For TaAl, the band gap is zero.

CuTaN₂ exhibits a band gap of around 1.5 eV.

What is the band gap of CsNdTa₂O₇? It is 4.4 eV.

Hg₃TaF₆ has no band gap: it is a metal.

For CoTa₂, the band gap is zero.

Consider MgTa₂O₆, which has a band gap of approximately 4.28 eV.